The bandgap of W is 0 eV, as it is metallic. Mo0.91W0.09Te2's bandgap is 0.98 eV. CsZn0.25W1.75O6 possesses a bandgap of about 3.5 eV. The conduction band of CsTi0.5W1.5O6 lies approximately 3.5 eV above its valence band. RhW is metallic, so its bandgap is 0 eV. Another example is V₆O₁₃, with a bandgap of about 0.12 eV.